Measured properties

By experiment, one obtains for Ta5N6 (P63/mcm, powder) a bulk modulus of 287 GPa.